KBiSe₂ (alloy) is a semiconductor whose bandgap is approximately 0.84 eV.

HoBi is metallic, so its bandgap is 0 eV.

The conduction band of Mg3Sb1.4Bi0.6 lies 0.27 eV above its valence band.

It takes around 1.6 eV to lift an electron across the bandgap of KBiFe₂O₅.